What is the band gap of Co₂FeGa? It has none, as it is a metal. Iron disilicide (FeSi₂) has a 0.85 eV band gap.